For Bi₂Ti₄O₁₁, Eg = 3.24 eV.

LaTiO₃'s band gap is 0.2 eV.

PdTh₂ is metallic, so its band gap is 0 eV.

CuTh₂ has a band gap of 0 eV. It is a metal.

With a band gap of approximately 0.43 eV, Th₃As₄ is a narrow-gap material.

The band gap of C₂CoTh is 0 eV, as it is metallic.

Th is metallic, so its band gap is 0 eV.

What is the band gap of ThTc₂? It has none, as it is a metal.

Ir₂Si₂Th is metallic, so its band gap is 0 eV.

ThC is a metal, with no band gap.